Reported measurements

LiAlO2 (P41212): Experimental crystal density of LiAlO2 after the change from P41212 (gamma) to R-3m (alpha), at ambient pressure; it rises to this value from 2.615 g/cm3 in the gamma phase by measurement -> value 3.401 g/cm3